For Sr2Ni0.4Zn0.6TeO6, E_g = 3.86 eV. The energy gap of NiS2 (0.27 eV) is narrower than that of NiC2(SN)2 (2.5 eV). Consider LiNiPO4, which has an energy gap of about 5.1 eV. For Ta2NiS5, E_g = 0.27 eV. HoNi0.92Sb is known to have an energy gap of about 0.15 eV. KNiF3's energy gap is around 6.2 eV. AlNiU has an energy gap of 0 eV. It is a metal. HoNiSb possesses an energy gap of around 0.15 eV. NiCl2's energy gap is 4.7 eV.